LaAuSb2
Band gap: 0 eV

Au0.5Pt0.5
Band gap: 0 eV

BeAu
Band gap: 0 eV

NaAu(IO3)4
Band gap: 2.6 eV